HgTlS2 exhibits a bandgap of approximately 1.28 eV. Another example is K2Hg3Ge2S8, with a bandgap of approximately 2.7 eV. Cs2HgGe3S8's bandgap is 3.27 eV. Cs2HgSe2 possesses a bandgap of around 2.9 eV.